Band gap
- GaSe0.7Te0.3: 1.79 eV
- Sr2GaO3CuS: 2.43 eV
- Ga4SnSe7: 2.55 eV
- CuAlGaO4: 1.87 eV